Co(SiP)3 is characterized by a gap of about 1.46 eV. What is the gap of Ce2Rh3Si5? It has none, as it is a metal.